Gap
- EuCuBi: 0 eV
- Cu0.88Ag0.1InTe2: 0.96 eV
- Li3CuO3: 0.88 eV
- EuCu2SnSe4: 1.55 eV
- Cu2CdSiS4: 2.45 eV
- CuCr2Se4: 0 eV
- Cu2CdGeS0.8Se3.2: 1.45 eV
- Cu2Se: 1.2 eV
- Cs3Cu2I5: 3.8 eV
- Cu0.8Ni0.2: 0 eV